MgMo₆S₈ has no band gap: it is a metal. The band gap is 2.8 eV in AgGaGeS₄, against 2.2 eV in Tl₃PS₄. What is the band gap of MnC₂(SN)₂? It is 4.2 eV. Cu₃LuS₃ has a 1.5 eV band gap. How wide is the band gap in BiSCl? It's 1.89 eV.